| formula | unit cell, experimental |
|---|---|
| ErTiFe11H (I4/mmm) | a = 8.52 Å, c = 4.79 Å |
| CsCd(NO2)3 (R3, powder) | a = 7.72 Å |
| C12H4BrI3O2S4 (P-1, 300 K) | a = 7.05 Å, b = 7.66 Å, c = 9.72 Å |
| Al8C3N4 (R-3m) | a = 3.21 Å, c = 55.07 Å, 10.9 Å³ per atom |
| Te2WCl6 (P-1) | 28.1 Å³ per atom |
| Zn10.03Co2.84 (I-43m, 293 K) | a = 8.88 Å |
| CuH5C6N2O4 (P21/c, 293 K) | 10.4 Å³ per atom |
| BaTi5O11 (P21/c) | 11.8 Å³ per atom |